Table 5. Band-gap energy of some solids
Material	Eg (eV)
barium indium oxide	2.94
UAu2In	0
InAs0.81P0.19	0.56
yttrium indate (YInO3)	3.8
In1.2Ga0.8HgSe4	1.79
BaIn2Se4	2.62